Li2O's bandgap is around 8.0 eV. It takes 3.7 eV to lift an electron across the bandgap of BaTeO3 (P21/m). The valence and conduction bands of NaTePO5 are separated by approximately 3.83 eV. The bandgap in Bi2Mo2O9 amounts to 3.1 eV. The bandgap of PbTa2V2O11 (2.24 eV) is narrower than that of Be2SiO4 (8.5 eV).